The accepted value for the band gap of Ba2ScSbO6 is about 4.2 eV.

Gd2InSbO7 has a wider band gap (2.9 eV) than Ag5SbS4 (1.6 eV).

E_g(Ga0.75In0.25Sb) = 0.5 eV.